IrSe2 has a 1.0 eV band gap.

For Ga2Se1.2Te1.8, the band gap is 1.3 eV.

$E_g$(CuBiSeCl2) = 1.33 eV.

KBiSe2 (alloy) is a semiconductor with a band gap of 0.84 eV.

How wide is the band gap in Bi2Te2.1Se0.9? It's approximately 0.33 eV.

It takes 1.79 eV to lift an electron across the band gap of EuErCuSe3.

YCuOSe has a wider band gap (2.58 eV) than ZnLa2Se4 (1.86 eV).

Sb2Se3 is known to have a band gap of around 1.2 eV.

For CuSe2, the band gap is zero.